| Crystal | $E_g$ (eV) |
|---|---|
| CsPbBr0.3Cl2.7 | 2.86 |
| CsCu₅S₃ | 1.41 |
| Cs₂LiYBr₆ | 5.7 |
| CsCu₂Br₃ | 3.89 |
| CsI | 6.2 |
| CsZnDyTe₃ | 2.12 |
| CsMg0.25W1.75O6 | 3.5 |
| CsHfCuS₃ | 1.7 |
| C₈Cs | 0 |
| CsBiC₄ | 0 |